| Material | Gap (eV) |
|---|---|
| BaTi(PO4)2 | 3.8 |
| potassium tetratitanate (K2Ti4O9) | 3.54 |
| distrontium titanate (Sr2TiO4) | 3.52 |
| cobalt titanate (CoTiO3) | 2.25 |